CH₆BF₄N₃ exhibits a band gap of 6.42 eV. Li₂Pt₃B is a metallic conductor, and has no band gap.